Reported measurements

According to lab measurements, Nd2NiGe3 (P6/mmm, 300 K) has a unit cell of a = 4.144 Å, c = 4.182 Å.

According to lab measurements, YbAgO2 (R-3m) has a unit cell of a = 3.372 Å, c = 18.214 Å, 14.95 Å³ per atom.

In the laboratory, BaYb2NiO5 (Pnma) shows a unit cell of a = 12.158 Å, b = 5.642 Å, c = 6.955 Å, 13.25 Å³ per atom.

According to lab measurements, ZnAu (Pm-3m) has a unit cell of a = 3.147 Å, 15.58 Å³ per atom.

According to lab measurements, C40H42 (C2/c, 293 K) has a unit cell of a = 67.66 Å, b = 7.23 Å, c = 5.848 Å.

In the laboratory, Ga (R-3m, 191 K) shows a unit cell of a = 9.087 Å, c = 17.02 Å, 18.44 Å³ per atom.

According to lab measurements, InAgP2Se6 (P-31c) has a unit cell of a = 6.483 Å, c = 13.33 Å, 24.26 Å³ per atom.

According to lab measurements, SbH14C4N2Cl5 (P21/c, 297 K) has a unit cell of 12.64 Å³ per atom.

According to lab measurements, H3C3S2NO (P21/c, 173 K) has a unit cell of 13.11 Å³ per atom.

In the laboratory, C7H3KO9Tb (P-1, 293 K) shows a unit cell of 11.90 Å³ per atom.

In the laboratory, Ca2LiCoN2 (P42/mnm, 293 K) shows a unit cell of a = 5.279 Å, c = 6.729 Å.

According to lab measurements, Y9C4I8O (Pmmn) has a unit cell of a = 3.842 Å, b = 29.127 Å, c = 10.803 Å, 27.47 Å³ per atom.

According to lab measurements, KHCN2 (P212121) has a unit cell of a = 7.087 Å, b = 9.014 Å, c = 9.09 Å, 14.52 Å³ per atom.

According to lab measurements, ErSnRh (P-62m) has a unit cell of a = 7.533 Å, c = 3.722 Å, 20.32 Å³ per atom.

In the laboratory, Na3B6IO10 (Pnma, 293 K) shows a unit cell of a = 12.816 Å, b = 9.906 Å, c = 7.676 Å, 12.18 Å³ per atom.

In the laboratory, Co3S4 (Fd-3m) shows a unit cell of a = 9.416 Å, 14.91 Å³ per atom.

In the laboratory, Nb3Sn (Pm-3n, powder, 300 K) shows a unit cell of a = 5.295 Å.

In the laboratory, EuZnB5O10 (P21/c, 293 K) shows a unit cell of 9.04 Å³ per atom.

According to lab measurements, BaBiO3 (R-3) has a unit cell of a = 6.179 Å, c = 15.039 Å, 16.58 Å³ per atom.

According to lab measurements, CaP3H10NO12 (P21212) has a unit cell of a = 12.537 Å, b = 12.821 Å, c = 7.029 Å, 10.46 Å³ per atom.

According to lab measurements, C17H22O5S (P1, 100 K) has a unit cell of 9.11 Å³ per atom.

In the laboratory, Ba3GaAs3 (Pnma, 200 K) shows a unit cell of a = 13.359 Å, b = 19.979 Å, c = 6.801 Å, 32.41 Å³ per atom.

According to lab measurements, AgH3C5O3 (P21/c, 293 K) has a unit cell of 10.87 Å³ per atom.

According to lab measurements, Nb2PbO6 (R3m) has a unit cell of a = 10.501 Å, c = 11.555 Å, 13.62 Å³ per atom.

According to lab measurements, Zr2Ni (I4/mcm) has a unit cell of a = 6.477 Å, c = 5.241 Å, 18.32 Å³ per atom.

In the laboratory, La2Ni2I (P-6m2, 296 K) shows a unit cell of a = 4.139 Å, c = 8.814 Å.

In the laboratory, Ba0.92Ni4Sb6.7Sn5.3 (Im-3) shows a unit cell of a = 9.2 Å.

According to lab measurements, TeSeO4 (P1) has a unit cell of 15.14 Å³ per atom.

In the laboratory, SrLa2(CuO3)2 (I4/mmm) shows a unit cell of a = 3.865 Å, c = 19.887 Å.

According to lab measurements, HCl (Cmc21, powder, 92.4 K) has a unit cell of b = 5.082 Å.

According to lab measurements, RbBeF3 (P212121) has a unit cell of c = 12.38 Å.

In the laboratory, LiSn4Ir (I4/mcm) shows a unit cell of a = 6.556 Å, c = 11.286 Å, 20.21 Å³ per atom.